AlI3 (P21/c) | experimental | unit cell 41.17 Å³ per atom
C4H6N2O4 (P-1, 150 K) | experimental | unit cell a = 5.503 Å, b = 7.058 Å, c = 8.272 Å